## Ca(MnSb)2 (P-3m1, 120 K)
Measured results
unit cell: a = 4.52 Å, c = 7.456 Å

## CdGeAs2 (I-42d)
Measured results
unit cell: a = 5.946 Å, c = 11.213 Å

## ZnCu (Pm-3m)
Measured results
unit cell: a = 2.958 Å

## Mn2O3 (R-3)
Measured results
unit cell: a = 10.304 Å, c = 25.769 Å, 9.87 Å³ per atom

## NiBr2 (R-3m)
Measured results
unit cell: a = 3.7 Å

## LaClO (P4/nmm)
Measured results
unit cell: a = 4.119 Å, c = 6.883 Å, 19.46 Å³ per atom

## SnGeS3 (P21/c)
Measured results
unit cell: b = 10.22 Å, c = 6.873 Å

## Co0.7Zn0.3Fe2O4 (Fd-3m)
Measured results
unit cell: a = 8.398 Å